SrGeO3 (Pm-3m)
Band gap: 2.7 eV

diniobium pentoxide
Band gap: 3.4 eV

K2SrTa2O7
Band gap: 3.8 eV

Sr2TaInO6
Band gap: 3.84 eV

Sr0.95Ti0.95Cu0.05O3
Band gap: 3.27 eV

Zn3Pb3TeV2O14
Band gap: 3.68 eV